Another example is strontium yttrium niobate (Sr₂YNbO₆), with a band gap of around 3.9 eV.

Cerium sesquioxide possesses a band gap of 2.4 eV.

The band gap of SnI₂(O₃F)₂ is around 4.08 eV.

For Bi₂O₂(OH)(NO₃), $E_g$ = 3.24 eV.

Samarium dititanate (Sm₂Ti₂O₇) has a band gap of approximately 3.5 eV.

Dy₂O₂Bi is a metallic conductor, and has no band gap.